Bandgap
- Mn2Au: 0 eV
- MnCd4Te5: 1.72 eV
- Mn5Si3: 0 eV
- Rb2MnP2Se6: 2.41 eV